Laboratory data

formula & method & value [1e-2 THz/kbar] \\
\hline
C (P63/mmc, hexagonal graphite): dv/dP of B1g zone-centre LO out-of-plane mode & experiment & 5.8 \\